Nb2PdSe5 is a metal, with no band gap. The band gap of copper nickel tin selenide (Cu2NiSnSe4) (1.1 eV) is narrower than that of Tl4SnSe4 (1.5 eV). Take the band gap of CuGa0.75In0.25Se2 to be about 1.46 eV. Ba3Ta2Se9 exhibits a band gap of 1.6 eV. LiGaGe2Se6 has a 2.64 eV band gap. Eg(Na0.35K0.65AsSe2) = 2.01 eV. Take the band gap of Al2CdSe4 to be 2.95 eV. Eg(arsenic(III) selenide (As2Se3)) = 2.1 eV. For Gd2SeO2, Eg = 3.6 eV.